The bandgap of Ni₄Mo is 0 eV, as it is metallic. NiBr₂ has a bandgap of 3.5 eV. UAl₃Ni₂ has no bandgap: it is a metal. For CeNi₉Si₄, the bandgap is zero. CeNiSi₂ is metallic, so its bandgap is 0 eV. Ni₃N is a metallic conductor, and has no bandgap.